The band gap is 1.23 eV in CuGaTe₂, against 1.2 eV in RuSb₂Te.

Take the band gap of GaSe0.7Te0.3 to be 1.79 eV.

The band gap in PbTe amounts to approximately 0.31 eV.

Take the band gap of PbTe0.65Se0.35 to be approximately 0.3 eV.

Te₂Br's band gap is 0.6 eV.